Measured properties

Measurements on HCl (Fm-3m) yield a melting point of 159 K.

By experiment, one obtains for CrBr2 (C2/m) a melting point of 1120 K.

Measurements on MnSe (Fm-3m) yield a melting point of 1730 K.

Measurements on Tm2O3 (P63/mmc) yield a melting point of 2690 K.